Table 9. Band gap of some solids
Material	E_g (eV)
Cd0.9482Zn0.0518Te	1.54
Zn0.9Ge0.9Ga0.2N2	3.05